LiNb0.75Ta0.25O3 is characterized by a band gap of about 4.1 eV.

CuNbO3 (monoclinic) is characterized by a band gap of approximately 2.0 eV.